The band gap of Sr₂CdGe₂OS₆ is around 3.13 eV. For Ag₂ZnGeS₄, Eg = 2.5 eV. Cs₂ZnGe₃Te₈'s band gap is 1.07 eV. For RhGe₄, the band gap is zero. The band gap of KYGeS₄ is approximately 3.15 eV. For CsBa₂GeS₄Cl, Eg = 3.33 eV. Another example is GeV₄S₈ (F-43m), with a band gap of approximately 0.3 eV. Ca₂Ge₇O₁₆'s band gap is approximately 5.5 eV. For LaGe, the band gap is zero. The band gap in Cs₄GeP₄Se₁₂ amounts to about 2.0 eV.